- MgAl2O4 (Fd-3m, 293 K): linear thermal expansion coefficient (measured) 5.4 10⁻⁶/K